Lanthanum molybdenum sulfide (LaMo6S8) is a metal (E_g = 0 eV).

It takes 4.6 eV to lift an electron across the band gap of Ge0.969Ga0.026Mo0.005O2.

Sr2ZnMoO6 possesses a band gap of 2.7 eV.

For GdMo6S8, the band gap is zero.